BaHf0.176Zr0.824S3
Band gap: 1.88 eV

BaZr0.96Fe0.04O3
Band gap: 3.4 eV

Zr4Rh2O
Band gap: 0 eV

zirconium(IV) silicate
Band gap: 6.5 eV

ZrBe13
Band gap: 0 eV

Zr3Al3C5
Band gap: 0 eV

zirconium pentatelluride (ZrTe5)
Band gap: 0.07 eV

zirconium diiodide
Band gap: 0.1 eV

GeIrZr
Band gap: 0 eV

Os2Zr
Band gap: 0 eV